The band gap in Tl4PbSe3 amounts to 0.34 eV. Eg(Tl4PbTe3) = 0.19 eV. It takes about 2.4 eV to lift an electron across the band gap of Pb0.9Cd0.1I2. What is the band gap of PbBi2Se4? It is 0.32 eV. For Pb0.4Ca0.3Sr0.3MoO4, Eg = 3.4 eV. How wide is the band gap in Pb9Sb8S21? It's about 1.5 eV.